Measured properties

KSbTeO6 (Fd-3m) | measured | unit cell a = 10.089 Å
La2Zr1.8Ce0.2O7 (Fd-3m, 98.8% dense) | measured | unit cell a = 10.829 Å
C7H6Br2 (P-1, 100 K) | measured | unit cell 12.28 Å³ per atom
C8H9N3O3 (P-1, 100 K) | measured | unit cell 9.49 Å³ per atom
Zn0.97Na0.03O (P63mc, film) | measured | unit cell a = 3.24 Å, c = 5.19 Å
BaIn2O4 (P21/c) | measured | unit cell 14.68 Å³ per atom
RuS2 (Pa-3) | measured | unit cell a = 5.57 Å, 14.40 Å³ per atom
KTaO3 (Pm-3m, cubic perovskite) | measured | unit cell a = 3.989 Å
Y2BiO2 (I4/mmm, powder) | measured | unit cell c = 13.25 Å
ThNi2B2C (I4/mmm, polycrystal) | measured | unit cell a = 3.7 Å, c = 10.19 Å
KNb2PSe10 (Pc, 293 K) | measured | unit cell 26.41 Å³ per atom
CsGa2Au3 (Pnma, 293 K) | measured | unit cell a = 13.511 Å, b = 5.614 Å, c = 7.146 Å, 22.58 Å³ per atom
ReH4NO4 (I41/a, 20 K) | measured | unit cell a = 6 Å, c = 12.398 Å, 11.16 Å³ per atom
Zr3Ni3Sb4 (I-43d, powder) | measured | unit cell a = 9.066 Å
C16H23NO8 (P1, 100 K) | measured | unit cell 9.02 Å³ per atom
Ca2B2O5 (P21/c, 293 K) | measured | unit cell 11.91 Å³ per atom
Li2.1As0.1Se0.9 (Fm-3m) | measured | unit cell a = 6.005 Å
EuAsO4 (I41/amd) | measured | unit cell a = 7.162 Å, c = 6.38 Å
C10H8CdI2N2 (Cmmm, 150 K) | measured | unit cell a = 11.837 Å, b = 13.138 Å, c = 4.155 Å, 14.05 Å³ per atom
Zr2Ga (I4/mcm) | measured | unit cell a = 6.708 Å, c = 5.437 Å, 20.39 Å³ per atom
La2NiRuO6 (P21/c, powder) | measured | unit cell a = 5.564 Å, b = 5.596 Å
Ba2TiOF6 (Cc) | measured | unit cell 15.49 Å³ per atom
Ca2FeCuSeO3 (P4/nmm, powder, 300 K) | measured | unit cell a = 3.864 Å, c = 15.315 Å
Hg2P3Br (Pbcn) | measured | unit cell a = 8.014 Å, b = 8.902 Å, c = 7.823 Å